Fe2SiSe4 is a semiconductor whose gap is around 0.66 eV.

For triiron tetraselenide (Fe3Se4), the gap is zero.

Diiron trioxide (Fe2O3) is a semiconductor whose gap is 2.2 eV.

With a gap of 1.82 eV, FeAgO2 is a semiconductor.

Ba2FeSbS5 is a semiconductor with a gap of 0.95 eV.

Iron diarsenide (FeAs2) has a 0.2 eV gap.